Table 5. Forbidden gap of some solids
Material	$E_g$ (eV)
Cs2SnI5.28Br0.72	1.29
Gd₂SnSe₅	1.7
GeSnS₃	2.23
Tl₂SnTe₅	0.25